Some typical values of the band gap are 1.7 eV for AgRhO₂, 0 eV for Ce₅Rh₄, 0 eV for GdRh₂Si₂, 0 eV for Rh₃Y₇, 0 eV for CeRh₂ and 0 eV for LuRh₄B₄.